Reported measurements

When Rb3MnF7 (P4/mbm) is measured, the unit cell is a = 8.05 Å, c = 5.89 Å, 17.35 Å³ per atom.